| Compound | Bandgap (eV) |
|---|---|
| ThAl3 | 0 |
| Pt5Th | 0 |
| ThS | 0 |
| Pt3Th7 | 0 |
| Co3Th7 | 0 |
| ThPt2B2C | 0 |